For Nb3O7F, the energy gap is 3.39 eV.

For EuGePt, the energy gap is zero.

Eu(CdSb)2 is characterized by an energy gap of 0.52 eV.

With an energy gap of about 3.39 eV, Ga0.999Eu0.001N is a wide-gap material.

The valence and conduction bands of EuCu3Fe4O12 are separated by 0.12 eV.

The conduction band of EuZn2Sb2 lies 0.45 eV above its valence band.